Forbidden gap
- CuBiSeCl2: 1.33 eV
- Cu2BaSnSe2S2: 1.63 eV
- Eu2CuO4: 1.7 eV
- Cu2Se: 1.2 eV
- CeCu3Al2: 0 eV
- Cu2HgSnS4: 0.9 eV